Ti0.77Ge0.23O2 possesses a bandgap of about 3.03 eV.

Bi2CrO6 has a bandgap of approximately 2.05 eV.

The bandgap of BaZr0.96Fe0.04O3 (3.4 eV) is narrower than that of Na2Nb4O11 (3.6 eV).

The conduction band of Te2V2O9 lies about 2.0 eV above its valence band.

What is the bandgap of Ba5Ta4O15? It is approximately 3.9 eV.